Experimental results

[experimental] Bi12SiO20 (I23, 295 K): elastic constant C44 = 25 GPa
[experimental] Cu0.9Au0.1 (Fm-3m): elastic constant C44 = 73.1 GPa
[experimental] BN (F-43m): elastic constant C44 = 480 GPa
[experimental] NaF (Fm-3m, 300 K): elastic constant C44 = 27.94 GPa